Lanthanum hafnium oxynitride has a wider band gap (3.35 eV) than BiMnVO5 (1.8 eV).

Hexavanadium tridecaoxide (E_g = 0.12 eV) is a narrow-gap material.

The valence and conduction bands of yttrium tantalate (YTaO4) are separated by 5.1 eV.